GaHO2 (Pnma, 303 K) was studied experimentally, and its unit cell equals a = 9.782 Å, b = 2.971 Å, c = 4.519 Å, 8.21 Å³ per atom.

As measured, Gd2InSbO7 (Fd-3m, powder, cubic pyrochlore, In/Sb disordered on B site, 300 K) is found to have a unit cell of a = 10.485 Å.

AgMo3P2O14 (P21/m) was studied experimentally, and its unit cell equals 12.81 Å³ per atom.

Mn0.2Co2.8O4 (Fd-3m, cubic spinel) was studied experimentally, and its unit cell equals a = 8.076 Å.

ZnO (P63mc, 298 K) was studied experimentally, and its unit cell equals a = 3.249 Å, c = 5.206 Å, 11.90 Å³ per atom.

Na2CdGe2S6 (Cc, 293 K) was studied experimentally, and its unit cell equals 23.93 Å³ per atom.

Na2FeH4C5N6O3 (Pnnm, 293 K) was studied experimentally, and its unit cell equals a = 6.207 Å, b = 11.915 Å, c = 15.583 Å, 13.72 Å³ per atom.

Ba1.98Eu0.02SiO3.904N0.064 (Pnma) was studied experimentally, and its unit cell equals a = 7.497 Å.

As measured, C7H6O2S5 (P21, 293 K) is found to have a unit cell of 13.07 Å³ per atom.

As measured, Sr2Cu(BO3)2 (Pnma) is found to have a unit cell of c = 13.503 Å.

As measured, YbSbO4 (P21/c, powder, monoclinic, alpha-PrSbO4 type) is found to have a unit cell of a = 7.51 Å, b = 5.288 Å, c = 7.4 Å.

Ga7Te10 (R32) was studied experimentally, and its unit cell equals a = 14.323 Å, c = 17.855 Å, 31.10 Å³ per atom.

As measured, Zn0.2Fe0.8Cu2GeSe4 (I-42m) is found to have a unit cell of a = 5.592 Å, c = 11.108 Å.

As measured, BaCINO (Pnma, powder, 298 K) is found to have a unit cell of a = 8.545 Å, b = 4.746 Å, c = 11.601 Å.

AgC6O4N4H6Cl (P-1, 298 K) was studied experimentally, and its unit cell equals 11.52 Å³ per atom.

Ba6Zn7F26 (C2/m) was studied experimentally, and its unit cell equals 14.16 Å³ per atom.

As measured, CdAu (P2/m) is found to have a unit cell of 18.13 Å³ per atom.

C9H3Cl3N4O5 (P21, 120 K) was studied experimentally, and its unit cell equals 13.27 Å³ per atom.

As measured, Fe2P (P-62m) is found to have a unit cell of a = 5.867 Å, c = 3.458 Å, 11.46 Å³ per atom.

As measured, K4Ru2Cl10O (I4/mmm, 296 K) is found to have a unit cell of a = 7.122 Å, c = 17.185 Å.

As measured, BiSbO4 (C2/c, 293 K) is found to have a unit cell of 12.86 Å³ per atom.

As measured, Cs3CoCl5 (I4/mcm, 10 K) is found to have a unit cell of a = 9.079 Å, c = 14.486 Å, 33.17 Å³ per atom.

As measured, Sb (R-3m, 299 K) is found to have a unit cell of a = 4.308 Å, c = 11.274 Å, 30.21 Å³ per atom.

As measured, Yb4As3 (R3c) is found to have a unit cell of a = 12.559 Å, c = 7.528 Å, 24.48 Å³ per atom.

H3C3BrO2 (Cmc21, 100 K) was studied experimentally, and its unit cell equals a = 6.309 Å, b = 10.727 Å, c = 6.391 Å, 12.01 Å³ per atom.

As measured, Mo0.2Nb0.2Ta0.2Ti0.2W0.2Si2 (P6222, hexagonal C40 (CrSi2 type)) is found to have a unit cell of a = 4.711 Å, c = 6.522 Å.

As measured, ZrVGe (I4/mmm, powder) is found to have a unit cell of a = 3.754 Å, c = 14.488 Å.

As measured, LaFePO (P4/nmm, powder, tetragonal ZrCuSiAs-type, 300 K) is found to have a unit cell of a = 3.965 Å, c = 8.519 Å.

NaCdBi (Pnma) was studied experimentally, and its unit cell equals a = 8.081 Å, b = 4.803 Å, c = 8.732 Å.

CePt3B0.4Si0.6 (P4mm, tetragonal CePt3B type) was studied experimentally, and its unit cell equals a = 4.068 Å, c = 5.286 Å.

As measured, Zn10NiB8Rh18 (P4/mbm) is found to have a unit cell of a = 17.677 Å, c = 2.86 Å, 12.07 Å³ per atom.

MnZn(CoO2)4 (Fd-3m) was studied experimentally, and its unit cell equals a = 8.124 Å.